BaGe₇P₁₂ is a semiconductor. Its band gap is about 1.6 eV.

With a band gap of approximately 4.43 eV, Ba₂Si₅N₈ is a wide-gap material.